The forbidden gap is 0 eV for NaAg2, 0 eV for HfNb, 2.58 eV for Tl3NbS4, 0.37 eV for Nb3Br8, 3.9 eV for La3NbO7 and 3.64 eV for CsNdNb2O7.